Measured properties

By experiment, one obtains for EuRhGe3 (I4mm, along c, with the field along [001], from the magnetic susceptibility, on a single crystal) a Curie-Weiss temperature of -11 K.
Measurements on DyGeRh (Pnma, from a Curie–Weiss fit, on a polycrystal) yield a Curie-Weiss temperature of -3 K.
By experiment, one obtains for EuAuAs (P63/mmc, in the basal plane, from a Curie–Weiss fit, on a single crystal) a Curie-Weiss temperature of 5.3 K.
By experiment, one obtains for CsCrF4 (P-62m, from the magnetic susceptibility) a Curie-Weiss temperature of -145 K.
By experiment, one obtains for Ca3CoRhO6 (R-3c, from the high-temperature magnetic susceptibility) a Curie-Weiss temperature of 150 K.
By experiment, one obtains for EuCuSb (P63/mmc, along c, from the magnetic susceptibility, on a single crystal) a Curie-Weiss temperature of 4 K.
Measurements on Sr2MnWO6 (P21/c) yield a Curie-Weiss temperature of -71 K.
By experiment, one obtains for MnO (Fm-3m) a Curie-Weiss temperature of -548 K.
Measurements on PuSb (Fm-3m) yield a Curie-Weiss temperature of 90 K.
By experiment, one obtains for GdInO3 (P63cm, from a Curie–Weiss fit, on a powder) a Curie-Weiss temperature of -7.4 K.